BeO is characterized by a bandgap of 10.6 eV. ReBe22 is a metal (Eg = 0 eV). Take the bandgap of BeS to be approximately 5.5 eV. Take the bandgap of BeGeN2 to be around 4.9 eV. For Be22Mo, the bandgap is zero. Cd0.99Be0.01Te and BeSe have bandgaps of 1.53 and 4.2 eV, respectively. Consider BaS, which has a bandgap of about 3.8 eV. For Ba2YTaO6, Eg = 4.6 eV. BaSnO3 exhibits a bandgap of 3.1 eV.